CsNbWO₆'s bandgap is 3.5 eV. CsPbBr1.5Cl1.5 is a semiconductor whose bandgap is 2.72 eV.